The band gap of Na4SnSe4 is about 2.17 eV.

For NaSnP, $E_g$ = 0.95 eV.